The valence and conduction bands of BaZr0.96Fe0.04O3 are separated by 3.4 eV.

The forbidden gap of ZrTe₃ is 0 eV, as it is metallic.